{"formula": "Zr2Ni (I4/mcm, polycrystal, 10 K): Nuclear quadrupole angular frequency ω0 (magnitude, proportional to the local electric-field gradient) of trace 181Ta impurity atoms on the Zr site of Zr2Ni at 10 K", "source": "lab-measured", "value [Mrad/s]": 601}